{"formula": "YGa2 (P6/mmm, film, 295 K)", "source": "experimental", "resistivity [μΩ cm]": 48}
{"formula": "NbTe2 (C2/m, distorted 1T (1T') monoclinic, in the basal plane, 300 K)", "source": "experimental", "resistivity [μΩ cm]": 116}